Reported measurements

| composition | linear thermal expansion coefficient [10⁻⁶/K], measured |
|---|---|
| Ca3(PO4)2 (R-3m, in the basal plane, 298 to 923 K) | 12 |
| Y5.64Yb0.3Er0.06WO12 (R-3, in the basal plane, 303 to 573 K) | 11 |
| KAlSiO4 (P63, powder, along c, 293 to 1123 K) | -6 |
| As (R-3m, powder, along c, 301 to 473 K) | 44 |
| Am (P63/mmc, in the basal plane, 295 K) | 7.5 |
| Ba2MgSi2O7 (C2/c, powder, along b, 303 to 1273 K) | 11 |
| Dy (P63/mmc, in the basal plane, 295 K) | 7.1 |
| KCl (Fm-3m, 298 K) | 37 |